Measured properties

[experimental] Ca5P3O12F (P63/m, powder, along c, 295 to 1173 K): linear thermal expansion coefficient = 13 10⁻⁶/K
[experimental] MoB2 (P6/mmm, powder, along c, 300 K): linear thermal expansion coefficient = 8.4 10⁻⁶/K